The conduction band of samarium cuprate lies approximately 1.2 eV above its valence band.

The conduction band of copper cadmium germanium selenide lies about 1.2 eV above its valence band.

CuIr2S4 is a narrow-gap material. Its gap is 0.15 eV.

What is the gap of Ag1.5Cu1.5PS4? It is 2.37 eV.